Values from experiment

Task: give the experimental result for KMgF3 (Pm-3m, 298 K).
Answer: shear modulus 49 GPa

Q: What shear modulus has been measured for Sc (P63/mmc)?
A: 29 GPa.

Q: What shear modulus has been measured for CaFe(SiO3)2 (C2/c)?
A: 62 GPa.

Task: give the experimental result for Tb (P63/mmc).
Answer: shear modulus 22 GPa

Q: What shear modulus has been measured for Na (Im-3m)?
A: 2.1 GPa.

Task: give the experimental result for TaV2 (Fd-3m, 10 K).
Answer: shear modulus 48 GPa

Task: give the experimental result for Ta (Im-3m).
Answer: shear modulus 69 GPa

Q: What shear modulus has been measured for Cr2GeC (P63/mmc)?
A: 80 GPa.